For LaNi12B6, the bandgap is zero.

For rubidium lanthanum tantalate, Eg = 3.88 eV.